## Nb3In (Pm-3n, polycrystal, 295 K): Magnitude of the electric field gradient Vzz at a dilute Ta impurity on the Nb site of Nb3In at 295 K (main site fraction; 181Ta probe formed by decay of 181Hf, with Hf replacing about 0.1 at.% of the Nb)
Experimental results
value: 1.116 1e22 V/m2